GePtYb has a band gap of 0 eV. It is a metal.

$E_g$(Cu1.92Zn0.98Ge0.18Si0.85Se4) = 1.95 eV.

Ge10Ir4Lu5 is metallic, so its band gap is 0 eV.

Cs2CdGe3S8 is a wide-gap material. Its band gap is around 3.38 eV.

How wide is the band gap in Si0.096Ge0.882Sn0.022? It's around 0.74 eV.

With a band gap of 3.39 eV, SrMnGe2O6 is a wide-gap material.

The valence and conduction bands of Si0.046Ge0.945Sn0.009 are separated by 0.7 eV.

KYGeS4 is a wide-gap material. Its band gap is around 3.15 eV.

For Sr(ZnGe)2, the band gap is zero.

Li0.95Zn0.05Ge1.95Ga0.05N3 is a wide-gap material whose band gap is about 3.81 eV.